Reported measurements

composition & method & unit cell \\
\hline
P (Cmce, powder, orthorhombic black phosphorus (A17)) & experiment & a = 3.313 Å, b = 10.473 Å, c = 4.374 Å \\
LiPb (Pm-3m) & experiment & a = 3.522 Å, 21.84 Å³ per atom \\
CuC4O8N4H14 (C2/c, 123 K) & experiment & 9.07 Å³ per atom \\
Ce0.94La0.06O1.97 (Fm-3m) & experiment & a = 5.432 Å \\
Na6Fe2C4SO16 (Fd-3) & experiment & a = 13.962 Å, 11.73 Å³ per atom \\
K3Ga3As4 (Pnna) & experiment & a = 6.597 Å, b = 14.792 Å, c = 10.589 Å, 25.83 Å³ per atom \\
EuCd2Sb2 (P-3m1, trigonal) & experiment & a = 4.693 Å, c = 7.707 Å \\
Hg3AsBrO4 (P213) & experiment & a = 8.461 Å \\
Ba2BiSb2 (Immm, 293 K) & experiment & a = 4.803 Å, b = 7.688 Å, c = 9.9 Å, 36.55 Å³ per atom \\
SrRuO3 (Pnma, orthorhombic GdFeO3-type perovskite, Pbnm setting, 300 K) & experiment & a = 5.53 Å, b = 5.57 Å, c = 7.85 Å \\
Ca2CuO2Cl2 (I4/mmm, 293 K) & experiment & a = 3.868 Å, c = 15.032 Å \\
Rb1.44Mn3.03Ti4.97O16 (I4/m, 301 K) & experiment & a = 10.128 Å, c = 2.914 Å \\
Ba6Nb3HO14 (Pmn21, 298 K) & experiment & a = 6.033 Å, b = 12.406 Å, c = 10.431 Å, 16.26 Å³ per atom \\
C5H7O2N3 (P21/c, 290 K) & experiment & 10.00 Å³ per atom \\
Y3Co13B2 (P6/mmm, powder, 295 K) & experiment & a = 5.006 Å, c = 10.853 Å \\
C6H9O4N (Pna21, 291 K) & experiment & a = 8.341 Å, b = 13.41 Å, c = 7.29 Å, 10.19 Å³ per atom \\
NaNpH2SeO7 (C2/c, 100 K) & experiment & 13.04 Å³ per atom \\
C5H9O2N (P21/c, 120 K) & experiment & 7.98 Å³ per atom \\
KErS2 (R-3m) & experiment & c = 21.866 Å \\
CsDy2Cu3S5 (Cmcm) & experiment & a = 3.975 Å, b = 14.148 Å, c = 16.857 Å, 21.55 Å³ per atom \\
CuH8C4SClO (P21/c, 293 K) & experiment & 10.68 Å³ per atom \\
CsPb2Br5 (I4/mcm, layered tetragonal, 300 K) & experiment & a = 8.493 Å, c = 15.179 Å \\
HPbClO (C2/m) & experiment & a = 10.865 Å, b = 4.006 Å, c = 7.233 Å \\
C3H8O2NI (P21/c, 100 K) & experiment & 11.74 Å³ per atom \\